{"formula": "Sb2Te2Se (R-3m, optical transmission, 296 K)", "source": "lab-measured", "band gap [eV]": 0.34}
{"formula": "Cu0.55Ag0.4InTe2 (I-42d, powder optical absorption, 295 K)", "source": "lab-measured", "band gap [eV]": 0.89}
{"formula": "Ti2O3 (R-3c, nanostructure, corundum, FTIR absorption)", "source": "lab-measured", "band gap [eV]": 0.09}
{"formula": "BS (R-3m, powder, rhombohedral layered r-BS, UV-visible absorption spectroscopy, 300 K)", "source": "lab-measured", "band gap [eV]": 3.1}
{"formula": "Ba5Nb4O15 (P-3m1, powder, diffuse reflectance)", "source": "lab-measured", "band gap [eV]": 3.78}
{"formula": "In1.2Ga0.8HgSe4 (I-4, experimental column of Table 2)", "source": "lab-measured", "band gap [eV]": 1.79}
{"formula": "GeI2 (P-3m1, optical measurement)", "source": "lab-measured", "band gap [eV]": 2.59}
{"formula": "Sm2Ti2S2O5 (I4/mmm)", "source": "lab-measured", "band gap [eV]": 2.13}